Another example is Li2CdSiS4, with a band gap of 3.76 eV.

Li2TeS3 possesses a band gap of 1.95 eV.

K3Sm(AsS4)2 is known to have a band gap of around 2.2 eV.

Take the band gap of Sr2ZnCu2(SO)2 to be around 2.7 eV.

The band gap in CuPb13Sb7S24 amounts to about 1.44 eV.

Li2NiSn3S8 is a semiconductor with a band gap of around 1.35 eV.

How wide is the band gap in Na2Ga2SiS6? It's 3.93 eV.

Tl2Au4S3 exhibits a band gap of approximately 1.63 eV.

AgBi3S5 (E_g = 0.6 eV) is a semiconductor.

The conduction band of TaS3 lies around 0.14 eV above its valence band.